CoGa2O4 is characterized by an energy gap of around 3.55 eV. The energy gap of PrO2 is approximately 2.0 eV. SrGeO3 (Pm-3m) is known to have an energy gap of around 2.7 eV. LaPO4 has an energy gap of about 8.7 eV. The conduction band of NaTePO5 lies around 3.83 eV above its valence band. What is the energy gap of Ba2TeO? It is around 2.93 eV. LaZrO2N is a semiconductor whose energy gap is 2.8 eV. The valence and conduction bands of Cu3V2O8 are separated by around 2.0 eV. Going from CaIrO3 to Y2SiO5, the energy gap rises from 0.34 eV to 6.69 eV.